The bandgap is 1.91 eV for C8H22N2OBi2I8, 3.05 eV for CeClO, 4.1 eV for Tm(IO3)3, 2.17 eV for Li2MnO3, 4.04 eV for Sr5Nb4O15, 2.05 eV for ZrV2O7, 10.6 eV for BeO, 4.0 eV for Sr2WO5, 1.9 eV for LaTaO2N and 3.12 eV for Ag2ZrF2(SeO3)2.